K2Sr(SO4)2 (R-3m, powder) | experimental | unit cell a = 5.463 Å, c = 20.843 Å
BaTeW2O9 (P21, 293 K) | experimental | unit cell 13.97 Å³ per atom
CeSnPd (Pnma) | experimental | unit cell a = 7.541 Å, b = 4.705 Å, c = 7.984 Å, 23.61 Å³ per atom
C5H13O3P (P21/c, 100 K) | experimental | unit cell b = 10.293 Å
VFe (Pm-3m, 295 K) | experimental | unit cell a = 2.91 Å
LiFePO4 (Pnma) | experimental | unit cell a = 10.086 Å, b = 5.939 Å, c = 4.787 Å, 10.24 Å³ per atom
VPt3 (I4/mmm) | experimental | unit cell a = 3.839 Å, c = 7.796 Å, 14.36 Å³ per atom
KAgH24C16N4O12 (I4/m, 100 K) | experimental | unit cell a = 11.554 Å, c = 8.42 Å, 9.69 Å³ per atom
TmAu (Pm-3m) | experimental | unit cell a = 3.516 Å, 21.73 Å³ per atom
H6C2SN2 (P-1, 100 K) | experimental | unit cell 10.06 Å³ per atom
TbAl7Au3 (R-3c) | experimental | unit cell a = 8.033 Å, c = 20.965 Å, 17.75 Å³ per atom
Zn0.7618Fe0.2382S (P63mc) | experimental | unit cell a = 3.83 Å, c = 6.288 Å